| Crystal | $E_g$ (eV) |
|---|---|
| CeIn2Ni9 | 0 |
| Ba2In2Si3O10S | 4.64 |
| indium sulphide | 2.0 |
| Ga0.51In0.49P | 1.9 |
| Zn3In2S6 | 2.81 |
| InAs0.66P0.34 | 0.7 |